Some typical values of the band gap are 1.7 eV for Gd₂SnSe₅ and 1.31 eV for Cu2.09Zn1.06Ge0.95Se4.